NbS3 (P21/m)
Bandgap: 0.38 eV

Ta2NiS5
Bandgap: 0.27 eV